Cu5Zn8 is metallic, so its bandgap is 0 eV.

What is the bandgap of Cu2.07Zn1.06Ge0.86Si0.10Se4? It is 1.36 eV.

The bandgap of Ce2Zn17 is 0 eV, as it is metallic.

CsZnErTe3's bandgap is approximately 2.12 eV.

What is the bandgap of BaZnBO3F? It is 5.56 eV.

Zn0.07Cd0.93S's bandgap is 2.5 eV.